BaFe1.79Se3 is a narrow-gap material with a band gap of approximately 0.3 eV.

With a band gap of 3.3 eV, Ba2CdTeO6 is a wide-gap material.

Ba3LaNb3O12 exhibits a band gap of 4.07 eV.

BaSbPt is a metal (E_g = 0 eV).